Reported measurements

| compound | value [A], measured |
|---|---|
| SiO2 (P3221): Lattice constant c of alpha-quartz under 4.79 GPa of hydrostatic compression; it shrinks from 5.40427 A at ambient pressure | 5.2797 |
| SnO2 (P42/mnm, powder, source's setting): Longer basal lattice constant (a in the source's setting) of the CaCl2-type (Pnnm) phase formed from rutile SnO2, at 13.6 GPa and room temperature (rutile at ambient pressure: a = 4.746 A) | 4.6781 |
| WO3 (P21/c, 1200 K): Lattice constant c (one octahedron high) of the tetragonal P4/nmm phase of WO3 at 1200 K | 3.9348 |
| NbN (P63mc): Cubic lattice constant a of NbN in the rocksalt phase (delta-NbN, Fm-3m); the value of that phase itself, not a difference from wurtzite | 4.391 |
| YVO3 (Pnma, powder, 65 K): Lattice constant of YVO3 along the stacking axis of the V planes (c in Pbnm, b in Pnma) with G-type antiferromagnetic order at 65 K; it is longer than the 7.53254 A measured with C-type order at 80 K, just above the first-order spin and orbital transition | 7.5503 |
| RbCl (Fm-3m): Nearest-neighbour Rb-Cl distance (half the cubic lattice constant) in rock-salt RbCl compressed to its transition pressure of 4.90 kbar | 3.257 |
| WO3 (P21/c): Measured lattice constant b of the high-temperature monoclinic P21/c phase of WO3 (about 720-800 degC), which turns into P4/ncc on heating | 5.26 |
| AlB2 (P6/mmm, polycrystal, 295 K): In-plane lattice constant a at room temperature of the (0001) AlB2/MgB2 superlattice with one Al plane alternating with one Mg plane (n = 1, ordered MgAlB4, P6/mmm) | 3.052 |
| Al2O3 (R-3c, powder, 77 K): Mean Cr-O bond length around Cr on the Al site in AlCrO3 (50% of Al replaced), against a mean Al-O length of 1.915 A in pure Al2O3 | 1.97 |
| SbSeI (Pnma, Pnam setting): Spacing of the (040) planes in the Pnam setting (a quarter of the longest axis, c in Pnma) when 50% of the Se in SbSeI is replaced with S; down from 2.606 A in pure SbSeI in the same study | 2.57 |
| Zn2V2O7 (C2/m, powder, 295 K): Lattice constant a of the C2/m (beta) phase under a hydrostatic pressure of 1.08 GPa at room temperature (absolute value, cell with monoclinic angle 106.1 degrees) | 6.652 |
| TaSe2 (P63/mmc, 80 K): In-plane lattice constant a of 2H-TaSe2 at 80 K under 15.5 GPa of hydrostatic pressure (down from 3.42621 A at 0.3 GPa and 150 K) | 3.2946 |